| Crystal | Band gap (eV) |
|---|---|
| YRu4P12 | 0 |
| Ga1.04In0.96P2 | 1.9 |
| PrFe4P12 | 0 |
| BiPO4 (P21/c) | 3.85 |
| LaZnPO | 1.5 |
| rhodium diphosphide (RhP2) | 1.0 |